LaBiFe2O6 is a semiconductor whose band gap is around 2.17 eV. LaF3's band gap is 9.7 eV. LaTe has no band gap: it is a metal. The band gap of La2Se3 is approximately 2.3 eV. What is the band gap of La7Ni3? It has none, as it is a metal. LaSe has a band gap of 0 eV. It is a metal. LaAlGe is metallic, so its band gap is 0 eV. La5Cu6O4S7 possesses a band gap of 2.0 eV. LaRu4P12 has a band gap of 0 eV. It is a metal. What is the band gap of La3Se4Cl? It is 1.75 eV.